Some typical values of the band gap are 0 eV for InMo₆Se₈, 2.9 eV for Cs₂HgSe₂, 4.88 eV for Li₂Cd₃(SeO₃)₄ and 1.83 eV for ZnSc2S2.8Se1.2.